LaZn₃P₃
Bandgap: 0.4 eV

Na₂ZnGe₂S₆
Bandgap: 3.25 eV